Reported measurements

According to lab measurements, NaLiZnS2 (P-3m1, 153 K) has a unit cell of c = 6.719 Å.
In the laboratory, InS (Pnnm) shows a unit cell of a = 4.443 Å, b = 10.642 Å, c = 3.94 Å, 23.29 Å³ per atom.
In the laboratory, YCo4Ga (P6/mmm, 293 K) shows a unit cell of a = 5.002 Å, c = 4.009 Å.
In the laboratory, TiBe12 (I4/mmm, powder, 303 K) shows a unit cell of a = 7.376 Å, c = 4.2 Å.